Another example is Ca6Sb0.94Bi1.06N2, with a forbidden gap of 1.1 eV.

CuN₃ is a wide-gap material whose forbidden gap is 4.17 eV.

Ca₃PbN has a forbidden gap of 0 eV. It is a metal.

For Mg₂PN₃, Eg = 5.0 eV.